AgGaTe₂
Band gap: 1.32 eV

CdGa₂Se₄
Band gap: 2.43 eV

CuGaTe₂
Band gap: 1.23 eV

In0.8Ga1.2HgSe4
Band gap: 1.89 eV

BaGa₂Sb₂
Band gap: 0.35 eV

Zn0.07Ga0.93N0.93O0.07
Band gap: 2.89 eV

UCoGa
Band gap: 0 eV

Zn0.9Ge0.9Ga0.2N2
Band gap: 3.05 eV

CuAl0.5Ga0.5Se2
Band gap: 2.21 eV

CuGaS₂
Band gap: 2.43 eV